Table 2. Forbidden gap of some solids
Material	Eg (eV)
Eu2ZnGe2S6O	2.35
K2Mg0.5Zn2.5Se4	3.06